The gap is 4.4 eV for SrGa₂S₄, 2.19 eV for Ga0.8In1.2Se3, 0 eV for UNiGa, 0 eV for UIrGa, 0.58 eV for In0.7Ga0.3As, 0 eV for Cr₂GaC, 0 eV for GaLa₃, 0.88 eV for Tl₂InGaTe₄, 2.26 eV for GaP and 0 eV for Rh₂Ga₉.